Table 1. Band gap of some solids
Material	E_g (eV)
KPb2Br5	4.12
AuPb2	0
Pb2TiOF(SeO3)2Cl	3.34
CsPbBr0.9Cl2.1	2.72
SnPbO3	2.8
Mg3Pb3TeP2O14	4.96
Sr0.25Pb1.75GeSe4	1.45
PbSeO4	4.3
Cs4PbCl6	4.37
Pb2Pd	0